Some typical values of the bandgap are 0.3 eV for GeV4S8 (F-43m), 0 eV for V3Ga, 0 eV for VAs, 0 eV for VRe3, 0 eV for VB, 0.07 eV for CaV2O4, 2.64 eV for EuV2BiO8, 0.12 eV for V6O13, 3.46 eV for ScV0.5P0.5O4 and 1.8 eV for CeVO4.